| Material | $E_g$ (eV) |
|---|---|
| LuB12 | 0 |
| LuB2C2 | 0 |